The band-gap energy is 2.53 eV for SiH0.8O0.1Cl0.1, 1.96 eV for Pb2Pd(SeO3)2Cl2, 0 eV for Nb2CCl2, 2.37 eV for RbAuCl4, 10.5 eV for CaCl2, 2.78 eV for Cs3Bi2Br4.48Cl4.52, 3.9 eV for Cs2SnCl6, 3.49 eV for NaBa4Ge3S10Cl, 3.28 eV for Cs3Bi2Cl9 and 3.4 eV for Cs2SnCl2.35Br3.65.